Iridium ditelluride (IrTe2) is metallic, so its band gap is 0 eV. What is the band gap of LaIrAs? It has none, as it is a metal. Bismuth iridate is a metal, with no band gap. Eu2Ga3Ir has no band gap: it is a metal. What is the band gap of V3Ir? It has none, as it is a metal. LaIrGe3 has no band gap: it is a metal. Ir4Sc5Si10 has no band gap: it is a metal. IrSb2 is a semiconductor with a band gap of 0.98 eV. Ir2Sc has no band gap: it is a metal. For iridium(III) iodide, $E_g$ = 1.49 eV.